The band gap in CuB₂O₄ amounts to 4.0 eV. What is the band gap of B₂Ir₃Th? It has none, as it is a metal.